GaP0.8As0.2 is a semiconductor with a band gap of 2.2 eV.

GaNb₄Se₈ and Zn0.51Ga0.49N0.49O0.51 have band gaps of 0.12 and 2.65 eV, respectively.

With a band gap of 1.53 eV, Zn₃Ga₂Te₆ is a semiconductor.

With a band gap of 0.41 eV, In0.99Ga0.01As is a narrow-gap material.

The valence and conduction bands of Zn0.5Mg0.5Ga2O4 are separated by around 4.75 eV.